It takes 1.57 eV to lift an electron across the bandgap of BaCu2Ge0.3Sn0.7Se4. Take the bandgap of barium triselenide to be around 1.6 eV. Another example is barium selenide (BaSe), with a bandgap of around 3.7 eV. What is the bandgap of barium orthoplumbate? It is 1.7 eV.